What is the band gap of CaHg? It has none, as it is a metal.

For Ca(ZnSb)2, $E_g$ = 0.26 eV.